Bandgap
- NaBi3O4Cl2: 3.04 eV
- Cs3Bi2Br4.48Cl4.52: 2.78 eV
- Sr3.00N0.97O0.050Bi1.060: 0.89 eV
- BiGdO3: 2.25 eV